Consider SnS1.6Se0.4, which has a band gap of around 1.9 eV. Another example is In1.6Ga0.4HgSe4, with a band gap of 1.69 eV. PbMo6Se8 is a metal, with no band gap. MoSe2 and Cd4GeSe6 have band gaps of 1.1 and 1.77 eV, respectively. BaTiSe3 possesses a band gap of 0.2 eV.